| Crystal | Band gap (eV) |
|---|---|
| FeNb2O6 | 2.08 |
| BaFe2(PO4)2 | 1.5 |
| FeGa2.724Al0.276 | 0.42 |
| TlFeSe2 | 0.68 |